Pb0.6Ge0.4Se
Bandgap: 0.4 eV

Sn4Se3S
Bandgap: 0.94 eV

K4Hf3Se14
Bandgap: 2.02 eV

Sr2SnSe3F2
Bandgap: 2.24 eV

LaBiSSeO
Bandgap: 0.5 eV

ZnGa2Se4
Bandgap: 2.2 eV

Ga2Se1.2Te1.8
Bandgap: 1.3 eV

SnSe
Bandgap: 0.9 eV

TlGaSe2
Bandgap: 1.93 eV

NaAsSe2
Bandgap: 1.87 eV